Ba5Ta4O15 is known to have a band gap of 3.9 eV.

Pentatantalum trisilicide has a band gap of 0 eV. It is a metal.

The conduction band of copper(II) tantalate (CuTa2O6) lies approximately 2.4 eV above its valence band.

The band gap of TaBe12 is 0 eV, as it is metallic.

Tantalum nitride (TaN) has no band gap: it is a metal.

For copper tantalum nitride (CuTaN2), the band gap is around 1.5 eV.

E_g(tantala) = 4.0 eV.

For K3Ta3B2O12, E_g = 4.0 eV.

Ta3Pt is a metal (E_g = 0 eV).

It takes about 3.5 eV to lift an electron across the band gap of Mn4Ta2O9.